Laboratory data

## SiO2 (P42/mnm): Solubility limit of Ge in rutile-type SiO2 (stishovite) at 9 GPa and 1200 °C: the share of Si replaced by Ge on the Si-rich side of the miscibility gap with Ge-rich rutile; it falls at higher pressure
Measured results
value: 18 mol% GeO2